Reported measurements

BaZrO3 (Pm-3m, polycrystal): Lowest Ba fraction x at which sintered (Pb1-xBax)ZrO3 is cubic, so the cubic structure survives with 65% of Ba replaced by Pb; with more Pb (Ba fraction 0.20 to 0.30) it is rhombohedral | measured | value 0.35 Ba fraction x on the A site